Experimental results

Au (Fm-3m): Initial (zero-pressure) slope dTm/dP of gold's melting temperature with pressure, from a melting curve measured up to 70 kbar; positive means that the melting point rises under compression by measurement -> value 5.91 degC/kbar